Laboratory data

Task: give the experimental result for NpO2 (Fm-3m, by Mössbauer spectroscopy).
Answer: lanthanide valence 4